Measured properties

- Zn3MoN4 (Pmn21, 295 K): unit cell (lab-measured) a = 6.549 Å, b = 5.673 Å, c = 5.311 Å, 12.33 Å³ per atom
- ThSO (P4/nmm): unit cell (lab-measured) a = 3.963 Å, c = 6.746 Å, 17.66 Å³ per atom
- Gd1.86Ca0.14Ti2O6.93 (Fd-3m, 295 K): unit cell (lab-measured) a = 10.193 Å
- FeCu (Fm-3m): unit cell (lab-measured) a = 3.636 Å
- YFe4P12 (Im-3, powder): unit cell (lab-measured) a = 7.789 Å
- Na2ZnS2O8 (P2/c, 295 K): unit cell (lab-measured) 12.96 Å³ per atom
- NiC2(SN)2 (C2/m, powder, 1.5 K): unit cell (lab-measured) a = 10.507 Å, b = 3.619 Å, c = 6.163 Å
- Y2CrCoO6 (Pnma, 295 K): unit cell (lab-measured) c = 5.2 Å
- NpAs2 (P4/nmm): unit cell (lab-measured) a = 3.93 Å, c = 8.137 Å, 20.95 Å³ per atom
- AgAs0.3Sb0.7S2 (Fm-3m): unit cell (lab-measured) a = 5.615 Å
- W18O49 (P2/m): unit cell (lab-measured) 13.16 Å³ per atom
- CaTcO3 (Pnma, 4 K): unit cell (lab-measured) a = 5.537 Å, b = 7.712 Å, c = 5.4 Å, 11.53 Å³ per atom
- LaFe4As12 (Im-3): unit cell (lab-measured) a = 8.325 Å
- EuBr3 (Cmcm, powder): unit cell (lab-measured) b = 12.662 Å
- YMnO3 (Pnma, 50 K): unit cell (lab-measured) a = 5.829 Å
- TlH2C6Cl3O (C2/c, 100 K): unit cell (lab-measured) 15.62 Å³ per atom
- PH10C5N3O4 (C2/c, 296 K): unit cell (lab-measured) 9.79 Å³ per atom
- P2Pb2O7 (P-1): unit cell (lab-measured) 13.86 Å³ per atom
- NaLiYb2F8 (Cmcm): unit cell (lab-measured) a = 10.352 Å, b = 8.207 Å, c = 6.967 Å, 12.33 Å³ per atom
- PtCoO2 (R-3m, powder, delafossite, hexagonal setting): unit cell (lab-measured) a = 2.823 Å, c = 17.808 Å
- RhTe6Cl3 (R-3c, 293 K): unit cell (lab-measured) c = 9.677 Å
- CeIn3 (Pm-3m): unit cell (lab-measured) a = 4.687 Å
- Ca0.9656Mn0.005Nd0.0196Mo0.9706W0.0294O4 (I41/a, doped, scheelite-type tetragonal, 293 K): unit cell (lab-measured) a = 5.232 Å, c = 11.442 Å
- C16H16CdN6O8 (P-1, 173 K): unit cell (lab-measured) 9.49 Å³ per atom